Take the bandgap of Ba₂GaSe₄ to be about 1.63 eV.

It takes around 2.08 eV to lift an electron across the bandgap of CuGaSSe.

Ir₂Ga₉ has no bandgap: it is a metal.

The valence and conduction bands of Ga0.4In1.6Se3 are separated by approximately 2.04 eV.

For GaHf₂, the bandgap is zero.

CdGa₄Sb₄Te is a semiconductor with a bandgap of about 0.8 eV.

The conduction band of HgGa₂Se₄ lies around 1.95 eV above its valence band.

It takes 3.81 eV to lift an electron across the bandgap of Li0.95Zn0.05Ge1.95Ga0.05N3.

GaP0.2As0.8 has a bandgap of 1.65 eV.

AgGaO₂ (β) possesses a bandgap of 2.18 eV.